CeV2BiO8
Bandgap: 1.69 eV

CoTiO3
Bandgap: 2.25 eV

Ga1.4In0.6O3
Bandgap: 3.98 eV

ScV0.5P0.5O4
Bandgap: 3.46 eV

SnO2
Bandgap: 3.6 eV

Zn4B6O12Se
Bandgap: 4.42 eV